Na8Mn2(Ge2Se6)2 is characterized by an energy gap of 1.95 eV. It takes 2.16 eV to lift an electron across the energy gap of Ba4Ga4SnSe12. Pb2GeSe4 has an energy gap of approximately 1.42 eV. Going from PdSe2 to GaTe0.65Se0.35, the energy gap rises from 0.4 eV to 1.8 eV. Consider Cu3TaSe4, which has an energy gap of 2.35 eV. AgIn5Se8 is a semiconductor. Its energy gap is approximately 1.1 eV. SnS1.25Se0.75 exhibits an energy gap of approximately 1.71 eV. For MoSe2, the energy gap is approximately 1.1 eV. The valence and conduction bands of SnSe2 are separated by 1.0 eV.